Table 3. Band gap of some solids
Material	$E_g$ (eV)
tungsten diphosphide	0
rhodium monophosphide (RhP)	0